Some typical values of the bandgap are 6.97 eV for Ba₂Ca(BO₂)₆, 3.22 eV for LaNb₃O₉, 3.6 eV for tin(IV) oxide, 1.31 eV for manganese metavanadate, 1.6 eV for lanthanum rhodium oxide, 2.6 eV for chromium(III) vanadate, 1.75 eV for CuBi₂O₄, 3.7 eV for ZnCaOS, 0.12 eV for hexavanadium tridecaoxide (V₆O₁₃) and 1.68 eV for silver chromium dioxide.